| Compound | $E_g$ (eV) |
|---|---|
| K2ZnTe2 | 3.0 |
| KBiSe2 (alloy) | 0.84 |
| K3Ta3B2O12 | 4.0 |
| KSnSb | 0.54 |
| KPb2Br5 | 4.12 |
| K2Ag2Sn2S6 | 2.43 |
| potassium trifluoronickelate | 6.2 |
| potassium fluoride (KF) | 10.8 |
| K2TiCu2S4 | 2.04 |
| KTa0.5Nb0.5O3 | 3.6 |